How wide is the band gap in Cs3Cu2I5? It's about 3.8 eV. The valence and conduction bands of CsAgTeS3 are separated by 2.4 eV. The conduction band of CsCuTeS3 lies around 2.15 eV above its valence band. CsZnLaTe3 has a band gap of 2.12 eV. Cs4HgSe4HO0.5 is a semiconductor whose band gap is approximately 1.7 eV. CsSbS6 is characterized by a band gap of 2.25 eV.